In the laboratory, NaNpH2SeO7 (C2/c, 100 K) shows a unit cell of 13.04 Å³ per atom.
According to lab measurements, Na3BiP2O8 (P21/c) has a unit cell of 12.40 Å³ per atom.
In the laboratory, ThTi2O6 (C2/m) shows a unit cell of a = 9.822 Å, b = 3.824 Å, c = 7.036 Å.
In the laboratory, HgF2 (Fm-3m) shows a unit cell of a = 5.54 Å, 14.17 Å³ per atom.